BiI0.3Br0.7
Band gap: 0.2 eV

Cs2SnCl5.11Br0.89
Band gap: 4.42 eV